Take the bandgap of CuAlGeSe₄ to be around 2.25 eV. Copper gallium selenide (CuGaSe₂) has a wider bandgap (1.68 eV) than Gd₄O₄Se₃ (1.46 eV). What is the bandgap of niobium triselenide (NbSe₃)? It has none, as it is a metal. The conduction band of Ga2.25As0.75Se2.25 lies around 1.7 eV above its valence band. CuLa₃GeSe₇ has a 2.0 eV bandgap. The bandgap of Ga2Se0.3Te2.7 (1.15 eV) is narrower than that of Cd₅Te₄Se (1.43 eV). Germanium monoselenide exhibits a bandgap of about 1.16 eV. Copper nickel tin selenide (Cu₂NiSnSe₄) possesses a bandgap of 1.1 eV.